Li3Bi (Eg = 0.7 eV) is a semiconductor. For Li5AlSe4, Eg = 3.65 eV. Li3InP2 has a bandgap of 1.99 eV. With a bandgap of 9.4 eV, LiCl is an insulator. Take the bandgap of LiNb0.94Ta0.06O3 to be about 3.87 eV. LiNb3O8 has a 3.71 eV bandgap.